Yb₂S₃ ($E_g$ = 2.38 eV) is a semiconductor.

How wide is the band gap in NaYbSe₂? It's 1.9 eV.

With a band gap of 1.35 eV, YbSe is a semiconductor.

For YbPdCu₄, the band gap is zero.